[lab-measured] MnNi2Sn (Fm-3m): unit cell = a = 6.052 Å, 13.85 Å³ per atom
[lab-measured] LaZnSbO (P4/nmm, powder, 293 K): unit cell = a = 4.226 Å, c = 9.538 Å
[lab-measured] Na2CrF4 (P21/c): unit cell = a = 3.348 Å
[lab-measured] Ca2MgSi2O7 (P-421m): unit cell = a = 7.73 Å, c = 5.01 Å, 12.47 Å³ per atom
[lab-measured] HgI2 (P42/nmc): unit cell = a = 4.357 Å, c = 12.36 Å, 39.11 Å³ per atom
[lab-measured] Pr3Tl (Pm-3m): unit cell = a = 5.01 Å, 31.44 Å³ per atom
[lab-measured] Na0.8Fe0.8Sn0.2O2 (R-3m, powder, O3-type layered rhombohedral (alpha-NaFeO2 type), hexagonal setting): unit cell = a = 3.038 Å, c = 16.39 Å
[lab-measured] Na2C2 (I41/acd, powder, 298 K): unit cell = a = 6.778 Å, c = 12.74 Å
[lab-measured] NdTaO4 (P2/c): unit cell = c = 5.43 Å
[lab-measured] Dy3AlN (Pm-3m, powder): unit cell = a = 4.751 Å
[lab-measured] C5H9Cl4Hg2NO2 (P1, 293 K): unit cell = a = 7.274 Å, b = 9.447 Å, c = 10.477 Å
[lab-measured] (NH4)3CrO8 (I-42m, powder): unit cell = c = 8.074 Å
[lab-measured] ReH13C6BrN3O2 (P21/c, 183 K): unit cell = 9.66 Å³ per atom
[lab-measured] HfNiP (Pnma): unit cell = a = 6.24 Å, b = 3.716 Å, c = 7.135 Å
[lab-measured] K2Ta2O3F6 (Pnma): unit cell = a = 10.212 Å, b = 5.581 Å, c = 14.499 Å, 15.89 Å³ per atom
[lab-measured] Er2Mn2O7 (Fd-3m): unit cell = a = 9.875 Å, 10.94 Å³ per atom
[lab-measured] V3AsC (Cmcm): unit cell = a = 3.128 Å, b = 10.14 Å, c = 7.699 Å, 12.21 Å³ per atom
[lab-measured] K3Ga13 (Cmcm): unit cell = a = 6.441 Å, b = 16.143 Å, c = 28.404 Å, 23.07 Å³ per atom
[lab-measured] NiCN2 (P63/mmc, 293 K): unit cell = a = 3.153 Å, c = 9.272 Å, 9.98 Å³ per atom
[lab-measured] USn3 (Pm-3m): unit cell = a = 4.626 Å, 24.75 Å³ per atom
[lab-measured] Y2CBr2 (R-3m, 3-layer polytype): unit cell = a = 3.755 Å, c = 29.125 Å
[lab-measured] BaLa2In2O7 (P42/mnm, powder, two-layer Ruddlesden-Popper, tetragonal): unit cell = a = 5.914 Å, c = 20.846 Å
[lab-measured] Cu0.635Ga0.6Ge0.39S2 (I-42d): unit cell = a = 5.318 Å, c = 10.178 Å
[lab-measured] C2H3O2N5 (Iba2, 293 K): unit cell = a = 10.262 Å, b = 14.125 Å, c = 6.684 Å, 10.09 Å³ per atom